Table 4. Band gap of some solids
Material	$E_g$ (eV)
lutetium sesquicarbide (Lu₂C₃)	0
Cs2NaLu0.995Ce0.005Br6	6.46
lutetium dicarbide (LuC₂)	0
Lu0.5Dy0.5VO4	3.64
LuRuB₂	0
MgAl	0
LaMg₂	0
Mg₂GeSe₄	2.02
K2Mg0.5Zn2.5Se4	3.06
LiMgP0.83V0.17O4	3.9